For copper aluminum disulfide, $E_g$ = 3.5 eV. With a bandgap of 2.4 eV, BaSnS2 is a semiconductor. GeS0.39Se0.61 is a semiconductor. Its bandgap is 1.33 eV. CuPb13Sb7S24 is a semiconductor whose bandgap is 1.44 eV. RbEuAsS3 ($E_g$ = 2.0 eV) is a semiconductor. KSbS2 ($E_g$ = 1.67 eV) is a semiconductor.